{"formula": "Sr2CuO3 (Immm): Concentration of free paramagnetic moments (taken as 1 muB each, from the Curie term of the susceptibility) in Sr2CuO3 with 0.2% of Cu replaced by nonmagnetic Pd, up from 0.04% in the undoped crystal; attributed to the cut Cu chain fragments, not to Pd itself", "source": "experimental", "value [% of Cu sites (1 muB each)]": 0.14}